YbNbO4
Band gap: 4.9 eV

SnO2
Band gap: 3.6 eV

Be2SiO4
Band gap: 8.5 eV

ErCrO3
Band gap: 3.28 eV

Sr4Ta2O9
Band gap: 4.81 eV

B2O3
Band gap: 9.0 eV